Bandgap
- V₃O₅: 0.62 eV
- BaZr0.5Sn0.5O3: 4.2 eV